What is the energy gap of Pd16S7? It has none, as it is a metal. What is the energy gap of ScPdGe? It has none, as it is a metal.